[lab-measured] BaB2O4 (R3c, 298 K): unit cell = a = 12.53 Å, c = 12.72 Å, 13.7 Å³ per atom
[lab-measured] BBr3 (P63/m): unit cell = a = 6.43 Å, c = 6.85 Å, 30.6 Å³ per atom
[lab-measured] Eu2SiS4 (P21/m, 100 K): unit cell = a = 6.52 Å, b = 6.59 Å, c = 8.21 Å
[lab-measured] SmP5O14 (P21/c): unit cell = 12.7 Å³ per atom
[lab-measured] AlBMo (Cmcm, 293 K): unit cell = a = 3.2 Å, b = 13.92 Å, c = 3.09 Å
[lab-measured] ScAlCO (R-3m, 293 K): unit cell = a = 3.26 Å, c = 30.12 Å, 11.5 Å³ per atom
[lab-measured] Nd3GaFeS7 (P63, 293 K): unit cell = a = 9.9 Å, c = 6.07 Å, 21.5 Å³ per atom
[lab-measured] Ag1.04Pt2.96 (Fm-3m): unit cell = a = 3.96 Å